Cd0.9432Zn0.0568Te is a semiconductor whose band gap is about 1.55 eV. CdSe is a semiconductor. Its band gap is 1.74 eV. K2Cd2Te3's band gap is around 1.93 eV. The conduction band of CdSiP2 lies around 2.2 eV above its valence band. Another example is CsCdTbSe3, with a band gap of 2.67 eV. CaCd2P2 is a semiconductor. Its band gap is 1.58 eV.